The bandgap in C₁₆H₂₂Cl₆F₂N₂Sn amounts to about 4.24 eV. C₄H₈N₂O₃ is characterized by a bandgap of 4.95 eV. The valence and conduction bands of U₃F₁₂(H₂O) are separated by around 3.8 eV. C₈H₆Cl₂N₂ is a wide-gap material with a bandgap of 3.8 eV. KH₂PO₄ (E_g = 7.0 eV) is an insulator. C₁₄H₁₀ is a wide-gap material whose bandgap is about 3.9 eV.